The accepted value for the energy gap of scandium sesquioxide (Sc2O3) is 6.0 eV.

EuV2BiO8 (Eg = 2.64 eV) is a semiconductor.

Gallium tantalate has an energy gap of 4.61 eV.

How wide is the energy gap in strontium yttrium niobate (Sr2YNbO6)? It's around 3.9 eV.

The energy gap of LiAg3(RuO3)2 (0.1 eV) is narrower than that of PbSbO2Br (2.67 eV).